The band gap of CuGa3S5 is 2.4 eV.

Eg(CsZnAgS2) = 2.12 eV.

CoS2 is a metal (Eg = 0 eV).

For Li2CoSnS4, Eg = 2.42 eV.

The conduction band of KSbS2 lies 1.67 eV above its valence band.

Cu2Sn0.5Si0.5S3 has a band gap of 1.4 eV.

CsCuCe2S6 is a semiconductor whose band gap is approximately 2.0 eV.

The band gap of SnS0.3Se0.7 is 0.91 eV.

Take the band gap of Tl3PS4 to be approximately 2.2 eV.

LiZnPS4 is known to have a band gap of approximately 3.38 eV.